{"formula": "Pr3ReO8 (P21/c)", "source": "experimental", "unit cell": "13.38 Å³ per atom"}
{"formula": "C8H9NO6 (Pc, 298 K)", "source": "experimental", "unit cell": "9.46 Å³ per atom"}
{"formula": "BaBiO3 (P21/c)", "source": "experimental", "unit cell": "16.36 Å³ per atom"}
{"formula": "Nd2CuO4 (I4/mmm)", "source": "experimental", "unit cell": "a = 3.945 Å, c = 12.171 Å, 13.53 Å³ per atom"}